The valence and conduction bands of CuGaS1.5Se0.5 are separated by around 2.29 eV.

The forbidden gap of In0.82Ga0.18As is about 0.54 eV.

BGSe (BaGa4Se7) is known to have a forbidden gap of approximately 2.64 eV.

Co2MnGa is a metal, with no forbidden gap.

Zn0.5Mg0.5Ga2O4 is characterized by a forbidden gap of 4.75 eV.

GGG (Gd3Ga5O12) possesses a forbidden gap of 5.7 eV.